Energy gap
- CsAu(IO₃)₄: 2.6 eV
- AgBr0.75I0.25: 2.45 eV
- Sn₂SbSe₂I₃: 1.22 eV
- bismuth monoiodide (BiI): 0.14 eV